Values from experiment

compound, source, nanoindentation hardness [GPa]
"Ta0.79Ti0.21C (Fm-3m, load 0.006 N)", experimental, 33.4
"FeNi (Fm-3m, (100) face)", experimental, 1.36
BaGa2GeSe6 (R3), experimental, 4.1
"Nb (Im-3m, polycrystal)", experimental, 0.461
"Pb0.977Cd0.023Te (Fm-3m, (001) face, load 0.001 N, 295 K)", experimental, 0.911
"CeO2 (Fm-3m, polycrystal, 95.3% dense, load 0.005 N)", experimental, 6.44
"Ta0.92V0.08C (Fm-3m, load 0.006 N)", experimental, 32.4
"Be (P63/mmc, polycrystal)", experimental, 3.4
"Ag3Sn (Pmmn, polycrystal)", experimental, 1.9
"ZrTa4C5 (Fm-3m, 93% dense)", experimental, 32.2
"Cr3Si (Pm-3n, (100) face, load 0.015 N)", experimental, 22.5
"Ga2Se3 (F-43m, load 0.0401 N)", experimental, 4
"CsPbBr3 (Pnma, (101) face)", experimental, 0.34
"TaN (Fm-3m, film, (001) face)", experimental, 30.9
NiCoFe (Fm-3m), experimental, 1.82
"HfSiO4 (I41/amd, polycrystal, 97.6% dense)", experimental, 19.18
"Sn3N4 (Fd-3m, polycrystal, load 0.003 N)", experimental, 13
FeNi (Fm-3m), experimental, 1.96
"Ti0.45Nb0.55C (Fm-3m, load 0.006 N)", experimental, 31.3
"Ti0.89W0.11C (Fm-3m, load 0.006 N)", experimental, 31.9
"Zr2TiAl (Fm-3m, polycrystal)", experimental, 8.5
CdSiP2 (I-42d), experimental, 9.9
BaGa2GeSe6 (R3), experimental, 4.25
"Ba(FeAs)2 (I4/mmm, (001) face)", experimental, 3.4
"TaC (Fm-3m, polycrystal)", experimental, 20.6
"VC (Fm-3m, load 0.006 N)", experimental, 30.4
"Ta0.9V0.1C (Fm-3m, load 0.006 N)", experimental, 36.1
"CaAl2 (Fd-3m, polycrystal, load 0.009 N, 298 K)", experimental, 4.5
Nb6.9Co6.1 (R-3m), experimental, 11.9
"Hf3CN2 (Fm-3m, 99.07% dense)", experimental, 31.8
Al3Ni2 (P-3m1), experimental, 14.66
"ZrN (Fm-3m, film)", experimental, 19.26